Eu4O4Se3
Band gap: 1.26 eV

La2PbSe4
Band gap: 1.26 eV

K0.8Fe1.6Se2
Band gap: 0.5 eV

Zn0.97Cd0.03Se
Band gap: 2.66 eV

Li0.5Ag0.5GaSe2
Band gap: 2.2 eV

Sr2InO3CuSe
Band gap: 1.88 eV